The valence and conduction bands of Ba2LaBiO6 are separated by about 1.6 eV.

The conduction band of LaMnPO lies around 1.0 eV above its valence band.

How wide is the energy gap in La2Te3? It's about 1.4 eV.

LaIrP is a metal, with no energy gap.

What is the energy gap of LaMgZn2? It has none, as it is a metal.

It takes around 3.85 eV to lift an electron across the energy gap of BaLa4Ti4O15.

What is the energy gap of La2C3? It has none, as it is a metal.

Another example is Kr, with an energy gap of approximately 11.61 eV.

KCeSiS4 exhibits an energy gap of 2.68 eV.

What is the energy gap of KCl? It is around 8.5 eV.